NaAsSe2's gap is 1.87 eV.

Na8Mn2(Ge2Se6)2 possesses a gap of 1.95 eV.

Na2CaV4O12 is characterized by a gap of 2.92 eV.

Na2H3C3N3O4's gap is around 5.06 eV.

Na3BiO4 has a 2.61 eV gap.

The accepted value for the gap of Cs2NaVCl6 is approximately 2.64 eV.

The valence and conduction bands of Na3In2P3 are separated by 1.27 eV.

What is the gap of caesium sodium bismuth chloride? It is approximately 3.42 eV.

Eg(Rb3Na(MoO4)2) = 4.84 eV.

How wide is the gap in NaAu(IO3)4? It's around 2.6 eV.